Reported measurements

When CeMnSbO (P4/nmm, powder, for Ce, 2 K) is measured, the ordered moment is 1.02 μB.
When KYbSe2 (R-3m, for Yb) is measured, the ordered moment is 0.58 μB.
When FeSO4F (C2/c, at 2 K, by neutron diffraction, for Fe) is measured, the ordered moment is 4.32 μB.
Researchers measured Sr2FeClO3 (P4/nmm, at 4 K, by neutron diffraction, on a powder, for Fe) and found that its ordered moment is 3.93 μB.
Researchers measured FeGe2 (I4/mcm, tetragonal Al2Cu type, for Fe) and found that its ordered moment is 1.2 μB.
Researchers measured FeSnRu2 (Fm-3m, at 15 K, by neutron diffraction, on a powder, for Fe) and found that its ordered moment is 3.16 μB.
Researchers measured In2NiMnO6 (P21/c, powder, for Mn, 1.5 K) and found that its ordered moment is 3 μB.
Researchers measured LiNi0.5Mn1.5O4 (P4332, at 5 K, by neutron diffraction, on a powder, for Mn) and found that its ordered moment is 2.8 μB.